HgMg3 is a metal (E_g = 0 eV).

MgAl has a bandgap of 0 eV. It is a metal.

MgBi2O6 is a semiconductor with a bandgap of 1.8 eV.

Mg2NiH4 has a bandgap of around 1.68 eV.

Take the bandgap of MgSe to be 4.05 eV.

How wide is the bandgap in Sr3MgSi2O8? It's about 5.96 eV.

For Mg2Ge0.4Si0.6, the bandgap is around 0.75 eV.

The bandgap in LiLaMgWO6 amounts to approximately 3.7 eV.

MgTiO3 exhibits a bandgap of 3.7 eV.

LaMg3 has no bandgap: it is a metal.